The band gap is 4.5 eV for LaN5Si3, 0 eV for CeFe9Si4, 0 eV for yttrium monosilicide (YSi), 1.17 eV for Ba0.42Sr0.58Si2, 0.66 eV for Fe2SiSe4, 0 eV for CeRu3Si2, 0.15 eV for ReSi1.75, 1.87 eV for Ag2PbSiS4, 0.26 eV for calcium magnesium silicide (CaMgSi) and 2.5 eV for Al4SiC4.